The band gap is 0.41 eV for BaMn₂Sb₂, 0.68 eV for GaAs0.25Sb0.75, 0.56 eV for Ga0.832In0.168As0.134Sb0.866, 0.27 eV for Mg3Sb1.4Bi0.6, 2.9 eV for KSbP₂S₆ and 2.44 eV for Tb₄GaSbS₉.